The band gap of Lu₂EuSe₄ is around 1.7 eV. Take the band gap of Eu(MgBi)₂ to be 0.3 eV. The conduction band of LiEuPSe₄ lies 2.0 eV above its valence band. Another example is Eu₂MnGe₂S₆O, with a band gap of approximately 2.34 eV.